The gap in GeSe2 amounts to 2.5 eV.

The gap of MnGe is 0 eV, as it is metallic.

YGeAu has no gap: it is a metal.

UFe2Ge2 is a metal ($E_g$ = 0 eV).

For FeGe2, the gap is zero.

The valence and conduction bands of GePb4Se5 are separated by about 0.35 eV.